Measured properties

formula, source, unit cell
"LaNb0.75Sb0.25O4 (C2/c, 313 K)", measured, c = 5.31 Å
AgAu (Fm-3m), measured, a = 4.076 Å
GdRhIn5 (P4/mmm), measured, "a = 4.606 Å, c = 7.439 Å"
"C7H3N2O6Rb (C2/c, 293 K)", measured, 12.74 Å³ per atom